formula, source, unit cell
"Li2ZnSnSe4 (Pc, 296 K)", measured, 24.45 Å³ per atom
"C6H8O2N2S (P-1, 295 K)", measured, 10.24 Å³ per atom